The conduction band of cesium palladium(IV) bromide lies 1.6 eV above its valence band. BiOBr0.625I0.375 is a semiconductor whose band gap is 1.84 eV. Cs2NaLa0.995Ce0.005Br6 is an insulator. Its band gap is around 5.95 eV. Cs3Bi0.8Sb1.2Br9 is known to have a band gap of approximately 2.45 eV. Cs2NaLu0.995Ce0.005Br6 has a band gap of 6.46 eV. With a band gap of around 2.42 eV, CsSnBr0.99Cl2.01 is a semiconductor.